Laboratory data

formula & method & unit cell \\
\hline
HfZrC1.92 (Fm-3m) & experiment & a = 4.67 Å \\
C5H3N4 (P21/c, 173 K) & experiment & 10.63 Å³ per atom \\
Nd3GaFeSe7 (P63) & experiment & a = 10.245 Å, c = 6.408 Å \\
Na2ZrSe3 (C2/m) & experiment & 23.81 Å³ per atom \\
BiTe2Pb2AuS3 (Pmmn, 293 K) & experiment & a = 4.1 Å, b = 12.372 Å, c = 9.344 Å, 26.33 Å³ per atom \\
TlC4(OF)2 (P-1, 293 K) & experiment & a = 3.718 Å, b = 6.76 Å, c = 10.202 Å \\
H7C3SN3O3 (P21/c, 298 K) & experiment & 10.44 Å³ per atom \\
NaTbP2H2CO7 (P21/c, 296 K) & experiment & 11.93 Å³ per atom \\
GdPH5CO7 (P-1, 296 K) & experiment & 10.83 Å³ per atom \\
Ho0.75Ca0.25MnO3 (Pnma, 295 K) & experiment & a = 5.641 Å, b = 7.449 Å, c = 5.292 Å \\
HCl (Cmc21, powder, 92.4 K) & experiment & a = 5.826 Å \\
BaAs3 (C2/m) & experiment & b = 7.76 Å \\
Li0.031Ni0.969O (Fm-3m) & experiment & a = 4.168 Å \\
ThP (Fm-3m) & experiment & a = 5.824 Å, 24.69 Å³ per atom \\
B12Se (R-3m, powder) & experiment & a = 5.939 Å, c = 11.914 Å \\
UB0.78C1.22 (Cmcm) & experiment & a = 3.575 Å, b = 11.858 Å, c = 3.388 Å \\